Measured properties

compound	saturation moment per atom (experimental) [μB]
Co1.7Mn1.3Ga (F-43m, 5 K)	0.8875
Fe4MnPB2 (I4/mcm, tetragonal Cr5B3 type, 5 K)	0.9387
NaYbSe2 (R-3m, along c, 0.47 K)	0.1225
Mn2.703Fe0.297O4 (I41/amd, 10 K)	0.1143